What is the band gap of Er2Fe3Si5? It has none, as it is a metal.

Fe1.4Ga0.6O3 is a semiconductor whose band gap is around 2.46 eV.